Laboratory data

composition	value (experimental) [degC]
WO3 (P21/c, powder): Approximate temperature at which WO3 changes on heating from its high-temperature monoclinic P21/c phase to tetragonal P4/ncc (structural transition, continuous or nearly so, apparently tricritical)	800
W2C (P-31m, polycrystal): Approximate carbon-vacancy ordering temperature of W2C: on cooling, the disordered hexagonal L'3 (P63/mmc) form orders to the epsilon-Fe2N type (P-31m) form, rather than to the Pbcn or P-3m1 orderings	1850
MnAlCu2 (Fm-3m, polycrystal): Ferromagnetic Curie temperature of Cu2MnAl with 4% of the Mn replaced by Cu (24 at.% Mn, 25 at.% Al); the stoichiometric alloy gives 368 degC by the same method	346
LaNbO4 (C2/c, polycrystal): Temperature of the ferroelastic transition from monoclinic fergusonite (below) to tetragonal scheelite (above) in LaNbO4 with 25% of Nb replaced by Sb; about 500 °C without Sb	125
La (P63/mmc, polycrystal): Temperature at which La transforms on heating from its hexagonal room-temperature structure (dhcp, P63/mmc) to fcc, at ambient pressure	310
TiPd (Pmma, polycrystal): Austenite finish temperature (orthorhombic B19 to cubic B2, on heating) of TiPd with 14% of the Ti replaced by Zr (7 at% Zr), lowered from 550 degC in undoped TiPd	469
Sr2TaInO6 (C2/m): Temperature at which Sr2InTaO6 changes on heating from the monoclinic I2/m (C2/m, No. 12) phase to the tetragonal I4/m (No. 87) phase, an octahedral-tilt transition; I4/m is the stable phase above it	705
TiPd (Pmma, polycrystal): Martensite start temperature (cubic B2 to orthorhombic B19, on cooling) of undoped Ti50Pd50, the reference for Zr replacing Ti	510
Ca (Fm-3m): Temperature at which fcc calcium changes to bcc on heating at ambient pressure (fcc stable below, bcc from there to the melting point; no hcp form in 99.9+% Ca)	464
LaNbO4 (C2/c, polycrystal): Temperature of the second-order ferroelastic transition from monoclinic fergusonite (below) to tetragonal scheelite (above) with 10% of the Nb replaced by V; lowered from about 480 degC in undoped LaNbO4	350
BaTiO3 (P4mm, polycrystal): Ferroelectric Curie temperature (tetragonal to cubic) of BaTi1-xZrxO3 with x = 0.006 of the Ti replaced by Zr	133.4
FeSi2 (P4/mmm, polycrystal): Lowest annealing temperature at which Al-alloyed tetragonal alpha-FeSi2 was still stable (it is gone at 720 C); Al lowers its eutectoid decomposition from 937 C in the Al-free binary	750